KSb is a semiconductor with a band gap of approximately 0.9 eV.

KSnAs is characterized by a band gap of about 0.65 eV.

Another example is KSrPS4, with a band gap of 3.92 eV.

KPAuSe3 is known to have a band gap of around 1.93 eV.

KAgPSe3 is characterized by a band gap of approximately 2.39 eV.

Potassium lead chloride has a 4.79 eV band gap.